Laboratory data

compound	linear thermal expansion coefficient (measured) [10⁻⁶/K]
CaTiF6 (Fm-3m, powder, 295 K)	-10.7
LaCr0.95Mg0.05O3 (Pnma, 298 to 533 K)	8.3
VC0.88 (Fm-3m, 100% dense, 296 to 1273 K)	7.07
Ti (P63/mmc, polycrystal, 300 K)	8.22
SrBPO5 (P3121, in the basal plane, 323 to 573 K)	7.66
Ti5Si3 (P63/mcm, polycrystal, along c, 298 to 873 K)	16.64
PbSO4 (Pnma, along b, 300 K)	14.3
LiH (Fm-3m, 298 K)	42
YGa2.997Cr0.003B4O12 (R32, doped, huntite, 300 to 1073 K)	6.5
BaGa2GeSe6 (R3, in the basal plane, 300 K)	12.2
SrZrO3 (Pnma, powder, orthorhombic perovskite, along c, 295 to 953 K)	12.09
Fe2N0.658C0.262 (P-31m, 295 to 573 K)	17.4
B13C2 (R-3m, in the basal plane, 293 to 708 K)	4.76
NbB1.99 (P6/mmm, along c, 300 K)	8.5
BaCO3 (Pnma, powder, along a, 298 to 1067 K)	59.3
Mg2SiO4 (Fd-3m, powder, 293 to 973 K)	10.2
Cu (Fm-3m, film, 293 to 473 K)	17.2
Ca3Al2(SiO4)3 (Ia-3d, 298 K)	6.82
Ti5Si3 (P63/mcm, along c, 298 to 873 K)	20.4
Al2.01SiO4.43F1.57H0.43 (Pnma, along c, 298 to 1173 K)	6.4
In4Sn3O12 (R-3, ceramic, rhombohedral fluorite-derived M7O12, in the basal plane, 295 to 1628 K)	7.538
NbFeSb (F-43m, powder, 300 to 1073 K)	8
KCl (Fm-3m, 298 to 573 K)	41.6
Dy (P63/mmc, along c, 295 K)	15.6